zinc monoantimonide (ZnSb)
Band-gap energy: 0.56 eV

Bi1.5Sb0.5YO4Cl
Band-gap energy: 2.1 eV